It takes about 1.32 eV to lift an electron across the band gap of AgGaTe2. EuGa2Te4 exhibits a band gap of 1.1 eV. Another example is NaScTe2, with a band gap of approximately 1.2 eV. Ba2ZnTeO6 has a band gap of 3.52 eV. Ba2TeO ($E_g$ = 2.93 eV) is a semiconductor. The band gap in PbSe0.5Te0.5 amounts to about 0.3 eV.